The conduction band of strontium metaplumbate (SrPbO3) lies approximately 1.76 eV above its valence band. For SrLaCuS3, the band gap is 1.86 eV.